The valence and conduction bands of MgNb2O6 are separated by 4.2 eV. NbCl5 exhibits a band gap of about 2.7 eV. The valence and conduction bands of Pb3MgNb2O9 are separated by 3.41 eV. The band gap of NbSiAs is 0 eV, as it is metallic. The band gap of Al3Nb is 0 eV, as it is metallic. For Nb3Bi, the band gap is zero. LiNbO3's band gap is 4.0 eV. Pb2Nb2Se4O15 has a 3.15 eV band gap. Eg(NbCu3Se4) = 2.14 eV. What is the band gap of Nb4N3? It has none, as it is a metal.